How wide is the forbidden gap in trilithium nitride? It's 2.2 eV.

Li4CdSn2S7 has a wider forbidden gap (2.59 eV) than Li2ZnGeSe4 (2.5 eV).

Li2NiSn3S8 is characterized by a forbidden gap of approximately 1.35 eV.